Going from Pb7Bi4Se13 to Cs3(Sb0.43Bi0.57)2Br9, the bandgap rises from 0.29 eV to 2.11 eV. The conduction band of Bi2Te1.5S1.5 lies 0.2 eV above its valence band. How wide is the bandgap in SrBi2O6? It's 1.93 eV.